PbSnS3's gap is around 1.05 eV.

The gap of HfS0.4Se1.6 is 1.35 eV.

Consider Rb2Au2Cd2S4, which has a gap of approximately 2.81 eV.

HfS1.66Se0.34 ($E_g$ = 1.73 eV) is a semiconductor.

Take the gap of Ba2In2Si3O10S to be 4.64 eV.

Take the gap of BaGeOS2 to be about 4.43 eV.